Li2ZrTeO6 possesses a band gap of 4.06 eV.

For vanadium(V) oxide, $E_g$ = 2.24 eV.

Zinc antimonate's band gap is 3.38 eV.

The band gap of Cd2Re2O7 is 0 eV, as it is metallic.

The accepted value for the band gap of Ti0.875V0.125O2 is around 2.59 eV.

Take the band gap of barium indium oxide to be about 2.94 eV.

CeORuP is a metal ($E_g$ = 0 eV).

The valence and conduction bands of samarium oxide are separated by 5.0 eV.

Mercury(II) sulfate is a wide-gap material. Its band gap is approximately 4.13 eV.

For Sr(RuO3)2, $E_g$ = 0.4 eV.